formula & method & unit cell \\
\hline
Cu0.01Bi2Se2S (Pnma) & experiment & a = 11.663 Å, b = 4.068 Å, c = 11.449 Å \\
Sr0.7Na0.15La0.15TiO3 (I4/mcm) & experiment & a = 5.512 Å, c = 7.804 Å \\
FeMoO4 (C2/m, nanostructure) & experiment & a = 10.29 Å, b = 9.37 Å, c = 7.1 Å \\
KOH (P21/c, powder, 77 K) & experiment & c = 7.892 Å \\